Table 9. Band gap of some solids
Material	Eg (eV)
lead selenite (PbSeO3)	3.17
Zn0.33Cd0.67Se	1.99
La2SnSe5	1.65
Gd1.05Sc0.95Se3	1.2